## C (P63/mmc, few layer, 2 layers, Bernal (AB) stacked bilayer): 2D band components (all four) shift per percent uniaxial tensile strain (not pressure), 633 nm excitation
Experimental results
value: -55 cm-1/%

## P (Cmce, few layer, orthorhombic black phosphorus): strain coefficient (not pressure) of B2g Raman mode, uniaxial tensile strain along zigzag
Experimental results
value: -4.65 cm-1/%

## C (P63/mmc, monolayer, monolayer graphene): uniaxial strain coefficient (not pressure) of G+ (E2g component perpendicular to strain), tension
Experimental results
value: -9.6 cm-1/%

## P (Cmce, film, 4 layers): Shift of the Ag1 Raman mode of 4-layer black phosphorus per 1% of in-plane biaxial strain, tensile positive (the mode softens under tension); strains within about ±0.3%
Experimental results
value: -4.92 cm-1/%